Cu2.10Zn1.02Ge0.77Si0.20Se4 possesses an energy gap of approximately 1.41 eV.

For WSe₂, $E_g$ = 1.2 eV.